Table 7. Band gap of some solids
Material	$E_g$ (eV)
TaNi₂Al	0
NiS	0.15
LiNiO₂	0.4
Ni₂₁Zr₈	0
HoNi₂B₂C	0
Ni₄Mo	0
NiTi	0
LaNi	0
LaNiBN	0
HoNi0.92Sb	0.15